Cs₂ZnGe₃S₈
Gap: 3.32 eV

Cs₂CdGe₃Se₈
Gap: 2.49 eV

CsCdYSe₃
Gap: 2.54 eV

Cs₂Ga₂Se₅
Gap: 2.08 eV

Cs₂In₂Cl₆
Gap: 3.0 eV

K₂CsSb
Gap: 1.0 eV

CsTl0.9Cl3
Gap: 2.5 eV

CsCdTbSe₃
Gap: 2.67 eV

Cs₂NaVCl₆
Gap: 2.64 eV

Cs3Bi0.4Sb1.6Br9
Gap: 2.47 eV